For YRh4B4, the band gap is zero. With a band gap of 1.2 eV, rhodium(III) iodide (RhI3) is a semiconductor. GdRh3C is a metallic conductor, and has no band gap. CeBRh3 is a metal ($E_g$ = 0 eV).